FeSe (P4/nmm, on the (001) face, by laser photoemission, on a cleaved crystal) | experimental | work function 5.05 eV
ZrS1.2Se0.8 (P-3m1, (001) face) | experimental | work function 5.26 eV
CH3NH3SnI3 (Pm-3m, film) | experimental | work function 4.72 eV
BaFe2As2 (I4/mmm, surface, (001) face, 122-type iron arsenide) | experimental | work function 1.8 eV
SrTi0.99Nb0.01O3 (Pm-3m, surface, (110) face, cubic perovskite) | experimental | work function 4.55 eV
Pd (Fm-3m, (111) face) | experimental | work function 5.9 eV
Fe (Im-3m, (111) face) | experimental | work function 4.81 eV
Pt (Fm-3m, surface) | experimental | work function 5.65 eV